Band gap
- I: 1.3 eV
- LaI3: 3.3 eV
- BiI: 0.14 eV
- BiBr0.5I0.5: 0.1 eV
- C18H42Bi2I9N3: 2.02 eV
- K2PtI6: 1.36 eV
- Cs2SnI3.18Br2.82: 1.52 eV
- SbI3(S8)3: 2.52 eV
- Tl4PbI6: 2.35 eV
- Li6PS5I: 3.91 eV